What is the band gap of Nb3Ag? It has none, as it is a metal.

Nb2Sn2O7 is known to have a band gap of 2.3 eV.